MnCu2GeSe4
Band gap: 1.48 eV

Cu2CdGeS2.4Se1.6
Band gap: 1.75 eV

CuSbPbS1.5Se1.5
Band gap: 1.06 eV

copper gallium sulfide (CuGaS2)
Band gap: 2.43 eV

Sr0.95Ti0.95Cu0.05O3
Band gap: 3.27 eV

CuTlTe2
Band gap: 0.9 eV

Cu4SnS4
Band gap: 0.92 eV

CuGaSe0.75Te1.25
Band gap: 1.44 eV

copper germanium selenide
Band gap: 0.78 eV

dysprosium oxide chloride
Band gap: 5.72 eV